LuNi₄P₂ is metallic, so its forbidden gap is 0 eV.

E_g(TlSbP₂S₆) = 2.34 eV.

V₃PN has no forbidden gap: it is a metal.

With a forbidden gap of about 2.2 eV, CdSiP₂ is a semiconductor.

E_g(CeFe₄P₁₂) = 0.13 eV.

Rh₂P is metallic, so its forbidden gap is 0 eV.